NaCu5S3
Bandgap: 0.49 eV

Cu2S (chalcocite)
Bandgap: 1.2 eV

UPS
Bandgap: 0 eV

CdSnSCl2
Bandgap: 2.87 eV